SmSF possesses a forbidden gap of 2.53 eV. Titanium trisulphide (TiS3) possesses a forbidden gap of 1.07 eV. SrCuSF is a wide-gap material. Its forbidden gap is about 3.1 eV. For CaCe2S4, the forbidden gap is about 2.15 eV. Consider Pb9Sb8S21, which has a forbidden gap of 1.5 eV. Germanium disulphide (GeS2) is known to have a forbidden gap of about 3.4 eV. HfS1.36Se0.64 has a forbidden gap of approximately 1.66 eV. NbPbS3 has a forbidden gap of 0 eV. It is a metal. What is the forbidden gap of Cu3Cd2In3S8? It is 1.43 eV. Lithium orthothiogermanate is a wide-gap material. Its forbidden gap is about 4.13 eV.